Band gap
- URu2Al10: 0 eV
- CoAl: 0 eV
- AlPt: 0 eV
- HfNi2Al: 0 eV
- Al2Y: 0 eV
- YbCuAl: 0 eV